The bandgap of zirconium silicon sulfide is 0 eV, as it is metallic. Zr0.8Ti0.2S3's bandgap is 1.65 eV.